Ce₃In
Band gap: 0 eV

AgInS₂ (chalcopyrite)
Band gap: 1.9 eV

Ga0.75In0.25Sb
Band gap: 0.5 eV

Ga0.4In1.6Se3
Band gap: 2.04 eV

mercury indium selenide (HgIn₂Se₄)
Band gap: 1.45 eV

PrAg₂In
Band gap: 0 eV

Al0.28In1.72Se3
Band gap: 2.0 eV

In1.2Ga0.8HgSe4
Band gap: 1.79 eV

Nd₄InSbS₉
Band gap: 2.12 eV

zinc indium selenide (ZnIn₂Se₄)
Band gap: 1.82 eV